Table 6. Gap of some solids
Material	$E_g$ (eV)
CuIr2S4	0.15
CuI	3.0